LaPt₄Ge₁₂ is a metallic conductor, and has no forbidden gap.

What is the forbidden gap of La₂Mo₃O₁₂? It is 3.6 eV.

The accepted value for the forbidden gap of La₄InSbS₉ is 2.07 eV.

LaRu₂P₂ has a forbidden gap of 0 eV. It is a metal.